Table 6. Gap of some solids
Material	Eg (eV)
Co2Ge3Te3	0.77
Bi2Te2S	0.22
Zn2Te3O8	3.75
LiGaTe2	2.31